CrSbS₃ is a semiconductor. Its forbidden gap is about 0.9 eV.

The valence and conduction bands of SnS1.88Se0.12 are separated by 2.01 eV.

HfS1.6Se0.4 is a semiconductor. Its forbidden gap is 1.73 eV.

NdSF possesses a forbidden gap of 2.6 eV.